| Crystal | Energy gap (eV) |
|---|---|
| C₂₂H₂₂N₂O₂S₂ | 2.73 |
| yttrium mononitride (YN) | 1.5 |
| Zn₃WN₄ | 4.0 |
| Mg0.457Mn0.543SiN2 | 3.6 |